Zn(IO3)2 possesses a bandgap of 3.9 eV. Another example is CrVO4, with a bandgap of approximately 2.6 eV. $E_g$(K0.3MoO3) = 0.15 eV. With a bandgap of about 2.5 eV, CoCr2O4 is a semiconductor. Mn(SbO2)2 ($E_g$ = 2.65 eV) is a semiconductor. Take the bandgap of AlPO4 to be approximately 8.1 eV. V4O7 ($E_g$ = 0.15 eV) is a narrow-gap material. Going from AgNb0.35Ta0.65O3 to BaBi2Nb2O9, the bandgap rises from 3.0 eV to 3.3 eV. BiO2 ($E_g$ = 2.0 eV) is a semiconductor.